| Crystal | Band gap (eV) |
|---|---|
| Cd0.37Zn0.63Se | 2.23 |
| zinc telluride | 2.26 |
| zinc tin antimonide (ZnSnSb2) | 0.4 |
| zinc(II) iodide (ZnI2) | 4.75 |